Laboratory data

Experiments find that NdFe3(BO3)4 (R32, powder, huntite type, trigonal, hexagonal setting, 300 K) has a unit cell of a = 9.59 Å, c = 7.61 Å.